Band gap
- Pb₂Ti₄O₉F₂: 3.0 eV
- MoO₃: 3.0 eV